Laboratory data

## BaY2O4 (Pnma, powder)
Experimental results
unit cell: c = 12.113 Å

## Rb4Hf3S14 (C2/c, 153 K)
Experimental results
unit cell: a = 21.643 Å, b = 8.185 Å, c = 13.331 Å

## C12H16FeN6O2S2 (P-1, 293 K)
Experimental results
unit cell: 11.20 Å³ per atom

## C10H4F3NO2S (P21/c, 120 K)
Experimental results
unit cell: b = 22.064 Å

## N2H10HgC6S4Br2 (P-1, 293 K)
Experimental results
unit cell: 14.02 Å³ per atom

## EuTm2O4 (Pnma, powder)
Experimental results
unit cell: c = 11.813 Å

## C12H28BrN (I-4, 150 K)
Experimental results
unit cell: a = 8.205 Å, c = 10.739 Å, 8.61 Å³ per atom

## C7H6O8S (P-1, 200 K)
Experimental results
unit cell: 11.44 Å³ per atom

## Ti0.85Nb0.25Ru0.9 (Pm-3m)
Experimental results
unit cell: a = 3.07 Å

## Na4Zr2Si3O12 (R-3c)
Experimental results
unit cell: a = 9.1 Å, c = 22.07 Å, 12.56 Å³ per atom

## BeAl2O4 (Pnma)
Experimental results
unit cell: a = 9.402 Å, b = 5.475 Å, c = 4.426 Å, 8.14 Å³ per atom

## Rb3NaV4H2O13 (Pnma, 150 K)
Experimental results
unit cell: a = 11.161 Å, b = 8.305 Å, c = 15.818 Å, 15.94 Å³ per atom

## RbNa8Ga3P6 (Pnma, 200 K)
Experimental results
unit cell: a = 22.276 Å, b = 4.695 Å, c = 16.356 Å, 23.76 Å³ per atom

## RbIO4 (I41/a)
Experimental results
unit cell: a = 5.92 Å, c = 13.042 Å, 19.04 Å³ per atom

## YAl3(BO3)4 (R32, huntite-type trigonal, hexagonal setting, 296 K)
Experimental results
unit cell: a = 9.286 Å, c = 7.231 Å

## TiNi3 (P63/mmc)
Experimental results
unit cell: a = 5.096 Å, c = 8.304 Å, 11.67 Å³ per atom

## LaBaNiO4 (I4/mmm, powder, tetragonal K2NiF4 type, 295 K)
Experimental results
unit cell: a = 3.855 Å, c = 12.789 Å

## SrPdCd2 (Cmcm)
Experimental results
unit cell: a = 4.435 Å

## CsYCdSe3 (Cmcm, 153 K)
Experimental results
unit cell: a = 4.239 Å, b = 15.819 Å, c = 11.064 Å, 30.91 Å³ per atom

## CdCO3 (R-3c, powder)
Experimental results
unit cell: a = 4.921 Å, c = 16.297 Å

## TiH10C4Cl4O2 (I-42d, 150 K)
Experimental results
unit cell: a = 9.563 Å, c = 23.347 Å, 12.71 Å³ per atom

## Cs2GaP4H3O14 (P21/c)
Experimental results
unit cell: 14.11 Å³ per atom

## Pr2Mn17C1.77 (R-3m)
Experimental results
unit cell: a = 8.871 Å, c = 12.783 Å

## LiNbGeO5 (Pnma)
Experimental results
unit cell: a = 7.738 Å, b = 6.706 Å, c = 7.512 Å, 12.18 Å³ per atom

## K3Cr2P3S12 (P21/c)
Experimental results
unit cell: 25.68 Å³ per atom

## Pu31Rh20 (I4/mcm)
Experimental results
unit cell: a = 11.076 Å, c = 36.933 Å, 22.21 Å³ per atom

## RbB(CN)4 (I41/a)
Experimental results
unit cell: c = 14.82 Å

## CH4N5Cl (Cc)
Experimental results
unit cell: 12.11 Å³ per atom

## Y4Be33Pt16 (I-43d, 295 K)
Experimental results
unit cell: a = 13.485 Å, 11.57 Å³ per atom

## H6C3N8 (P-1, 150 K)
Experimental results
unit cell: 8.57 Å³ per atom

## Mn2GaCo0.75V0.25 (F-43m)
Experimental results
unit cell: a = 5.881 Å

## LaNb7O19 (P321)
Experimental results
unit cell: a = 6.253 Å, c = 20.069 Å, 12.58 Å³ per atom